Forbidden gap
- Cd0.245Hg0.755Te: 0.14 eV
- Cu2HgGeS4: 1.6 eV